Experimental results

## InAs (F-43m): Longitudinal sound velocity along [111], sqrt((C11+2C12+4C44)/(3*density)), in GaAs, the end member of the (In,Ga)As series with all the In of InAs replaced by Ga (uncertainty 32 m/s)
Experimental results
value: 5410 m/s

## InAs (F-43m): Longitudinal sound velocity along [111], sqrt((C11+2C12+4C44)/(3*density)), in In0.300Ga0.700As (70% of the In of InAs replaced by Ga); it rises with Ga content (uncertainty 15 m/s)
Experimental results
value: 5033 m/s